Some typical values of the band-gap energy are 0 eV for Pd5P2, 1.98 eV for Ca2CdP2, 0.56 eV for InAs0.81P0.19, 1.5 eV for Zn3P2, 0 eV for P3Pd7, 2.18 eV for Li3GaP2, 2.02 eV for CdP2, 0.55 eV for Cd3P2, 4.74 eV for Ni3(PO4)2 and 1.0 eV for RhP2.